{"formula": "MgB2 (P6/mmm, powder): Mode Grüneisen parameter K0 dln(frequency)/dP (+/- 0.3, with K0 = 155 GPa) of the broad 620 cm-1 Raman band of MgB2 assigned to the E2g mode, under hydrostatic compression (not biaxial strain) up to 15 GPa at room temperature; positive means that it stiffens on compression", "source": "measured", "value [1 (mode Grüneisen parameter)]": 2.9}